ScGa3 is a metallic conductor, and has no band gap. ScP exhibits a band gap of about 1.1 eV.